Values from experiment

composition, source, value [1]
"Be (P63/mmc, hcp, 300 K): K0', Rydberg-Vinet fit", lab-measured, 3.27
"YGa2 (P6/mmm, powder): Axial ratio c/a at a pressure of 8 GPa, just after the isostructural collapse to the low-c/a AlB2-type phase (0.977 at zero pressure, 0.949 at 6.32 GPa before the collapse)", lab-measured, 0.847
"ZnO (P63mc): logarithmic volume derivative of the electronic dielectric constant (the squared long-wavelength refractive index), d ln ε∞ / d ln V, averaged over the ordinary and extraordinary rays, at room temperature, under hydrostatic pressure up to 8 GPa (positive: it falls on compression)", lab-measured, 0.49
"Ir (Fm-3m, powder): Pressure derivative of the bulk modulus B0' = dB/dP of fcc Ir at zero pressure, from a third-order Birch-Murnaghan fit to cell volume against quasi-hydrostatic pressure up to 137 GPa (fitted with V0 = 56.48 A^3 per 4-atom cell and B0 = 339 GPa); positive means it stiffens under compression", lab-measured, 5.3
"LaGaO3 (R-3c, 438 K): EPR g factor, field perpendicular to the threefold axis, of isolated trace Gd3+ (S = 7/2) on the La site of rhombohedral LaGaO3 at 438 K; uncertainty 0.002", lab-measured, 1.992
"Li3P (P63/mmc, powder, hexagonal Na3As-type, 300 K): B' at zero pressure, third-order Birch-Murnaghan fit", lab-measured, 6
"ReB2 (P63/mmc, 295 K): Poisson's ratio nu31 = -S13/S33 for uniaxial stress along [0001], in the small-strain limit: the fractional contraction of the basal lattice constant a per unit tensile strain along c (positive means that a shrinks as c is stretched)", lab-measured, 0.2137
"SnAu5 (R32): Transverse contraction per unit axial extension of Au5Sn under uniaxial stress (Poisson's ratio; positive means it narrows when pulled). Isotropic value for a bulk specimen, not resolved along [1-100]", lab-measured, 0.4
"Ti (P6/mmm): Axial ratio c/a of omega-Ti under compression up to 8.1 GPa at room temperature, found to stay constant with pressure at about this value", lab-measured, 0.6125
"CoCO3 (R-3c): Ratio of orbital to spin angular momentum, |l|/|s| (twice the ratio of orbital to spin magnetic moment), of the ordered Co moment in the canted antiferromagnetic state of CoCO3, from magnetic x-ray diffraction (uncertainty 0.2)", lab-measured, 0.7
"HgS (P3221): Pressure derivative of the bulk modulus of cinnabar, dB/dP (positive: it stiffens on compression), fitted together with B0 = 19.4 GPa to X-ray compression data up to 20 GPa", lab-measured, 11.1
AlPO4 (P3221): Mode Grüneisen parameter (-dln(frequency)/dln(volume)) of the 216 cm-1 A1 soft Raman mode of berlinite under hydrostatic pressure; positive means the mode stiffens on compression, lab-measured, 3.45
"Mg0.1Fe0.9O (Fm-3m, cubic B1 (rocksalt), 300 K): KT0' from third-order Birch-Murnaghan fit", lab-measured, 3.6
"FeGe(OH)6 (P42/n, tetragonal stottite, 300 K): K0', third-order Birch-Murnaghan fit", lab-measured, 6.18
"Al0.3Fe0.7OOH (Pmn21, delta-AlOOH type, high-spin Fe3+): K0' from third-order Birch-Murnaghan fit", lab-measured, 4.04
"BaF2 (Fm-3m, powder): Zero-pressure volume of the Ni2In-type P63/mmc phase of BaF2 divided by that of the fluorite phase (below 1 means denser), extrapolated by a Birch-Murnaghan fit to data at 42-133 GPa with K0' fixed at 4.7; uncertainty 0.02", lab-measured, 0.85
"Cr2CoO4 (Fd-3m, powder, 1373 K): Mixing interaction coefficient A in log10(activity coefficient of CoCr2O4) = A x^2 for Co1-xMnxCr2O4 with Mn fraction x from 0 to 0.67, at 1100 °C (positive: positive deviation from Raoult's law, mixing less favourable than ideal)", lab-measured, 0.127
"MgGeO3 (R-3, ilmenite): K', earlier measurement", lab-measured, 3.6
"Pt (Fm-3m): Pressure derivative K' = dK/dP at zero pressure of fcc Pt's isothermal bulk modulus (positive: it stiffens as it is compressed), from a Vinet fit of the room-temperature volume against pressure to about 21 GPa, with K0 fixed at the measured 274.1 GPa and the cell volume V0 at 60.360 A^3; uncertainty 0.08", lab-measured, 5.17
"Sn (I41/amd, 295 K): Electrical resistance of white tin at room temperature under a nominal pressure of 40,000 kg/cm2 (3.9 GPa on Bridgman's 1952 scale, which overstates high pressures), divided by its resistance at 1 atm; below 1 means that pressure lowers it", lab-measured, 0.724
Si (Fd-3m): Mode Grüneisen parameter γ = -dlnω/dlnV of the zone-boundary transverse acoustic phonon TA(L) of Si under hydrostatic pressure; negative means the mode softens under compression, lab-measured, -1.3
"Si (Cmcm, powder): Pressure derivative of the bulk modulus, B0' = dB/dP at zero pressure, of open-framework Si24, from a third-order Birch-Murnaghan fit (B0 = 91 GPa) to the cell volume under quasi-hydrostatic compression at room temperature; positive means it stiffens under pressure; uncertainty 0.5", lab-measured, 5.3
"NaAlSi (P4/nmm, powder, 295 K): Fractional coordinate z of Na (site 2c, Al plane at z = 0) under a pressure of 2.2 GPa at room temperature (absolute value; down from 0.63275 at 0.25 GPa)", lab-measured, 0.63094
"Ni (Fm-3m, 295 K): Volume exponent -dln(E_D)/dln(V) of the Debye energy E_D of Ni derived from the Lamb-Mössbauer factor, on compression from ambient pressure to 100 GPa at room temperature (positive: phonons stiffen on compression; E_D rises from 33 to 60 meV)", lab-measured, 2.09